The bandgap in Na2Ga2SiS6 amounts to approximately 3.93 eV. Na0.75Cu0.25In5S8 (E_g = 1.85 eV) is a semiconductor. It takes 2.06 eV to lift an electron across the bandgap of NaGe3P3. C22H22N2O2S2 has a bandgap of around 2.73 eV.